BaHgGeSe₄
Band gap: 2.49 eV

Cu₂OSeO₃
Band gap: 2.5 eV

KBiSe₂ (alloy)
Band gap: 0.84 eV

SnS1.88Se0.12
Band gap: 2.01 eV